Reported measurements

| compound | unit cell, experimental |
|---|---|
| Y2O3 (Ia-3) | a = 10.6 Å, 14.9 Å³ per atom |
| Ca4As3 (Pbam, 150 K) | a = 11.51 Å, b = 12.06 Å, c = 10.34 Å, 25.6 Å³ per atom |
| TiZn2O4 (P4322) | a = 5.99 Å, c = 8.43 Å, 10.8 Å³ per atom |
| C4H11I3N (P-1, 100 K) | 13.8 Å³ per atom |
| SrAs3 (C2/m) | b = 7.63 Å |
| NpCuPO (P4/nmm, 100 K) | c = 8.19 Å |
| Co2NbGa (Fm-3m) | a = 5.95 Å |
| Cu12As4S13 (I-43m) | a = 10.19 Å, 18.2 Å³ per atom |
| KCrO2 (R-3m) | a = 3.04 Å, c = 17.89 Å |
| Cs2AgSbCl6 (Fm-3m, 213 K) | a = 10.66 Å, 30.3 Å³ per atom |
| Cu1.93Zn0.98Si1.03Se4 (Pc, 295 K) | b = 6.73 Å |
| Tb11Pd4In9 (Cmmm, powder) | a = 14.54 Å, b = 21.87 Å, c = 3.67 Å |